MnB₂
Band gap: 0 eV

Cu2.05Mn0.98Sn0.99Se4
Band gap: 1.21 eV